composition & method & bulk modulus [GPa] \\
\hline
SrRuO3 (Pnma, polycrystal) & experiment & 171.5 \\
Fe (Im-3m, body-centered cubic, 300 K) & experiment & 164.4 \\
Ir0.33Ru0.67 (P63/mmc) & experiment & 316 \\
TiSnO3 (R-3, powder) & experiment & 23 \\